In₂S₃ is a semiconductor with a forbidden gap of 2.0 eV.

Mg₂In is a metal, with no forbidden gap.

For InBr, the forbidden gap is approximately 2.13 eV.

For InPb, the forbidden gap is zero.